BiMnO3 and Y4S3(Si2O7) have energy gaps of 0.9 and 3.6 eV, respectively. Bi2InNbO7 is a semiconductor with an energy gap of about 2.7 eV. Cs2O is a semiconductor whose energy gap is 2.0 eV. DyVO4 has a 3.72 eV energy gap. The valence and conduction bands of Sr2ZnO2Cl2 are separated by 3.66 eV.